BaMoO4 is a wide-gap material whose band gap is 4.43 eV. The conduction band of Ba2Mn2Sb2O lies 0.59 eV above its valence band. What is the band gap of LiInO2? It is 4.0 eV. Cd(SbO3)2 is known to have a band gap of approximately 3.48 eV.